| Compound | Band gap (eV) |
|---|---|
| ditellurium iodide | 0.69 |
| Ba₂TeO | 2.93 |